RbCl
Forbidden gap: 8.29 eV

Rb2Ba(MoO4)2
Forbidden gap: 4.4 eV